Some typical values of the band gap are 3.6 eV for ZnTm2S4, 3.26 eV for BGGS, 1.95 eV for SnS1.76Se0.24, 1.9 eV for indium monosulfide, 3.75 eV for BaGa2SiS6 and 2.89 eV for NaInS1.5Se0.5.